$E_g$(Lu2Si2O7) = 7.15 eV. The bandgap in RbMoO3(IO3) amounts to 3.1 eV. KH3(SeO3)2 is known to have a bandgap of approximately 4.88 eV. $E_g$(Pb2BO3Br) = 3.33 eV. PbBiO2Br has a 2.47 eV bandgap. Gd2O3 has a bandgap of 5.3 eV. SbTaO4's bandgap is 3.7 eV. Consider Bi2GaNbO7, which has a bandgap of 2.75 eV. Take the bandgap of SmInO3 to be approximately 4.12 eV. Bi3O4Cl's bandgap is around 2.8 eV.